Table 5. Forbidden gap of some solids
Material	$E_g$ (eV)
Tb₄GaSbS₉	2.44
Tb₂O₃	3.8
CsCdTbSe₃	2.67
Mo₃Tc	0
YCuTe₂	0.6
Cs₂Cd₃Te₄	2.45